The band gap is 1.41 eV for SnS0.4Se1.6 and 1.68 eV for zirconium disulfide (ZrS₂).